The band gap of In8S2.82Te12.18 is 1.12 eV.

Ce2IrIn8 is a metal, with no band gap.

For Ba3ScInO5Cu2S2, the band gap is 2.41 eV.

Another example is CsInSn2S6, with a band gap of 2.47 eV.

InAs0.81P0.19 is a semiconductor whose band gap is approximately 0.56 eV.

For Ga0.5In0.5As, the band gap is around 0.72 eV.

The band gap of SrIr4In2Ge4 is 0.25 eV.

Consider InF3, which has a band gap of 8.2 eV.

What is the band gap of InPt3? It has none, as it is a metal.

PuPt2In7 is a metal (Eg = 0 eV).